Going from Tl₂CdGeSe₄ to K₂Cd₂Te₃, the bandgap rises from 1.71 eV to 1.93 eV.

Cadmium diiodide is known to have a bandgap of about 3.5 eV.

Zn0.07Cd0.93S is characterized by a bandgap of 2.5 eV.